AgSb0.3Bi2.7S5 is a semiconductor. Its gap is 0.6 eV. Bi2Mo2O9 has a gap of approximately 3.1 eV. Ge(BiTe2)2 and PbBiO2Cl have gaps of 0.2 and 2.55 eV, respectively.